Table 5. Band gap of some solids
Material	E_g (eV)
Co₂Si	0
Co₂GeO₄	3.16
ThGa₄Co	0
Co₂O₃	1.8